Copper aluminium disulphide (E_g = 3.5 eV) is a wide-gap material. Zn4In2S7 is a semiconductor whose band gap is 2.79 eV. Rb2Sn4S9 (E_g = 2.56 eV) is a semiconductor. Consider iron sulfarsenide, which has a band gap of about 0.78 eV. Pb3.0SBr2.6I1.5 has a 2.33 eV band gap. Consider Cu0.68Ga0.64Ge0.35S2, which has a band gap of approximately 2.3 eV.